What is the bandgap of BeO? It is 10.6 eV.

Take the bandgap of Ba2CoWO6 to be 2.46 eV.

Ba3NaN is a metal ($E_g$ = 0 eV).

The bandgap of BaNbO2N is approximately 1.7 eV.